Al2S3's gap is about 4.1 eV.

KCuCe2S6 has a wider gap (1.8 eV) than CrSBr (1.5 eV).

CuBiS2 is known to have a gap of 1.65 eV.

The valence and conduction bands of GeS0.79Se0.21 are separated by approximately 1.49 eV.

It takes 2.05 eV to lift an electron across the gap of Tl2Hg3S4.